BiOBr0.125I0.875 possesses a band gap of about 1.75 eV. What is the band gap of Cs3(Sb0.43Bi0.57)2Br9? It is 2.11 eV. CaBi₂ is a metallic conductor, and has no band gap. Bi₁₂SnO₂₀ is a semiconductor with a band gap of approximately 2.86 eV.